The conduction band of Cu₂V₂O₇ lies about 2.2 eV above its valence band. Take the bandgap of Sr₂Cu(ClO)₂ to be around 2.0 eV. It takes 1.55 eV to lift an electron across the bandgap of Cu₂BaSnSe₃S. SnCu₅ is a metal, with no bandgap. The valence and conduction bands of Cu₂MgSnS₄ are separated by about 1.6 eV. E_g(LiVCuO₄) = 2.15 eV.